| Material | E_g (eV) |
|---|---|
| Mn0.47Zn0.53SiN2 | 3.8 |
| zinc(II) selenide | 2.7 |